Hg4BiSe2Cl5
Band gap: 2.53 eV

Bi12SnO20
Band gap: 2.86 eV